Band gap
- Y₂C₂Cl₂: 0 eV
- benzene: 8.0 eV